Table 3. Band-gap energy of some solids
Material	Eg (eV)
LiEuAsS₃	2.0
GaP0.8As0.2	2.2
NaSnAs	0.65
AsSBr	2.5
SrPtAs	0
V₃As	0